What is the band gap of Nb₃Pt? It has none, as it is a metal.

With a band gap of about 3.9 eV, strontium yttrium niobate is a wide-gap material.